Take the band gap of YMoB₄ to be 0.28 eV. Bi₂Mo₂O₉ has a band gap of approximately 3.1 eV. Consider Ba₂MgMoO₆, which has a band gap of around 2.7 eV. ZrMo₂ is a metal, with no band gap. Consider Ca0.95Mn0.05MoO4, which has a band gap of 3.76 eV. The band gap of MoP₂ is 0 eV, as it is metallic.